Experimental results

LiNbO3 (R3c): Photon energy at the centre of the broad sub-gap absorption band (D band) from exciting the electron bound at Fe2+ in reduced Fe-doped LiNbO3; an optical transition energy, not the band gap | lab-measured | value 2.6 eV
CdS (P63mc): Apparent heat of solution of Ga in wurtzite CdS, per Ga atom (uncertainty 0.06 eV), from the Arrhenius slope of the near-surface Ga concentration in crystals annealed in sealed ampoules with excess Ga metal. Positive means that dissolving is endothermic and the Ga content rises with temperature. Ga is at the level of several percent or more, and is taken to sit on Cd sites, compensated by Cd vacancies | lab-measured | value 0.75 eV
BaTiO3 (Pm-3m, powder): Approximate rise of the optical band gap when 80% of the Ti in BaTiO3 is replaced by Sn: gap of cubic BaTi0.2Sn0.8O3 minus that of pure BaTiO3 (tetragonal at room temperature), from direct-gap Tauc fits; the gap is not monotonic over the whole Sn range | lab-measured | value 0.35 eV
In2O3 (Ia-3, film): Lowest onset of strong direct band-to-band absorption in corundum-type (R-3c) In2O3, 3.38 eV, with a second onset at 3.86 eV. This is the value for the R-3c phase itself, not a shift from cubic Ia-3 | lab-measured | value 3.38 eV
C (P63/mmc, 12 K): Fundamental band gap of carbon in the cubic diamond structure (Fd-3m) instead of graphite, at 12 K; the gap of diamond itself, not a difference | lab-measured | value 5.505 eV
KTaO3 (Pm-3m): Vogel-Fulcher (not Arrhenius) activation energy of the Li-induced dipolar relaxation, from the frequency shift of the permittivity maximum, in KTaO3 with 3% of K replaced by Li | lab-measured | value 0.045 eV
TiS2 (P-3m1, nanostructure): Binding energy below the Fermi level (positive = occupied, below E_F; approximate) of the Ti3+ 3d defect-state photoemission peak attributed to sulfur vacancies in TiS2-x; the peak grows as more sulfur is removed | lab-measured | value 0.3 eV
InSe (P63/mmc, 3-layer polytype): Band gap of bulk InSe in the rhombohedral R3m phase (γ polytype, InSe-I) at ambient conditions; the gap itself, not a difference from the P63/mmc phase | lab-measured | value 1.27 eV
Y2O3 (Ia-3, powder): Height above the valence-band maximum of the (0/-) acceptor level of isolated interstitial hydrogen, inferred indirectly from measurements on its light analogue muonium (uncertainty 1.5 eV) | lab-measured | value 2.5 eV
BaTiO3 (Amm2, in the basal plane): Band gap of the tetragonal P4mm phase (the phase just above orthorhombic Amm2) at room temperature, light polarized perpendicular to the polar axis; the gap itself, not a shift, estimated indirectly from an exponential absorption edge | lab-measured | value 3.27 eV
ZnO (F-43m, film): Band gap of ZnO films in the wurtzite structure, against 3.18 eV for zinc blende films in the same study (the gap itself, not a shift) | lab-measured | value 3.29 eV
BaTiO3 (R3m, along c): Band gap of BaTiO3 in its tetragonal P4mm phase at room temperature, for light polarized parallel to the ferroelectric axis. This is the gap itself, not a shift from the R3m phase, and is estimated indirectly from an exponential (Urbach) absorption edge | lab-measured | value 3.38 eV
LaGaO3 (R-3c, powder): Migration energy (approximate) for vacancy-mediated La diffusion in Sr- and Mg-doped LaGaO3 (La0.9Sr0.1Ga0.9Mg0.1O2.9): activation energy of bulk tracer diffusion at the low end of 900-1400 C, where the vacancy concentration is frozen in. La, Sr and Mg give nearly the same value, so the authors propose a cluster of A-site, B-site and O vacancies rather than an isolated La vacancy | lab-measured | value 1.5 eV
Ga2O3 (C2/m, film): Band gap of the unchanged monoclinic (C2/m, beta) Ga2O3 from its absorption edge, +/-0.04 eV; the reference for the wider 5.32 eV found the same way for the corundum (R-3c, alpha) phase | lab-measured | value 4.99 eV
GaP (P63mc, 4 K): Photon energy of the main near-band-edge emission of zinc blende GaP at 4 K (nitrogen-bound exciton, slightly below the indirect gap), an absolute value. Wurtzite GaP nanowires under the same conditions have their main peak at 2.09 eV, so the emission lies about 0.23 eV higher in zinc blende than in wurtzite | lab-measured | value 2.317 eV
GaP (F-43m): Approximate depth below the conduction-band minimum of the acceptor (0/-) level of muonium, the light analogue of interstitial H, at the tetrahedral site in GaP (thermal electron emission from Mu-, above 600 K) | lab-measured | value 1.7 eV
NaI (Fm-3m): Enthalpy to form one Schottky defect in NaI (a separated Na vacancy plus I vacancy); positive means it costs energy | lab-measured | value 2.27 eV
TiO2 (Pbca, nanostructure): Band gap of TiO2 in the rutile structure from an indirect-transition Tauc plot (the gap itself, not a difference), lower than the 3.25 eV of brookite (Pbca) found the same way; direct-transition plots give 3.34 eV for rutile and 3.44 eV for brookite | lab-measured | value 3.03 eV
ZrO2 (P42/nmc, powder): Approximate red shift of the optical absorption edge of mainly tetragonal ZrO2 when 15% of the Zr is replaced by Ti, relative to undoped ZrO2 made the same way (positive: the gap narrows) | lab-measured | value 1.3 eV
Sb2S3 (Pnma, polycrystal, 3 K): Energy of the near-band-edge photoluminescence at 3 K once Se has replaced all the S in Sb2S3, down from 1.728 eV at the sulfide end of the series (the emission is excitonic at the Se-rich end and from donor-acceptor pairs at the S-rich end) | lab-measured | value 1.309 eV
SrTe (Fm-3m, 300 K): Change of the lowest direct gap of SrTe at the pressure-induced transition from rocksalt (B1) to CsCl type (B2, Pm-3m), B2 minus B1 at the transition pressure and 300 K; a discontinuous decrease of about 1 eV (approximate; negative means the gap narrows) | lab-measured | value -1 eV
TiO2 (I41/amd, nanostructure): Conduction-band edge on the absolute (vacuum) scale of anatase with 20% of Ti replaced by Zr, from Mott-Schottky measurements; undoped anatase gave -4.14 eV, so Zr raises the edge toward the vacuum level | lab-measured | value -3.9 eV
BaZrO3 (Pm-3m, film): Effective activation energy of in-plane proton conduction in relaxed 20% Y-doped BaZrO3 (001) films, the zero-strain reference of a biaxial strain series from -0.3% to +0.7% (tensile positive) | lab-measured | value 0.44 eV